Rh3La7 is metallic, so its band gap is 0 eV.

The accepted value for the band gap of LaCrO3 is about 3.21 eV.

LaFe4As12 is a metal, with no band gap.

LaScO3 ($E_g$ = 6.0 eV) is an insulator.

How wide is the band gap in La3TaO7? It's 4.6 eV.

It takes around 2.5 eV to lift an electron across the band gap of LaS1.86Se0.14.

The conduction band of CaLa2S4 lies around 2.7 eV above its valence band.

LaMg3 is metallic, so its band gap is 0 eV.

What is the band gap of LaPd2Ge2? It has none, as it is a metal.

What is the band gap of LaIn3? It has none, as it is a metal.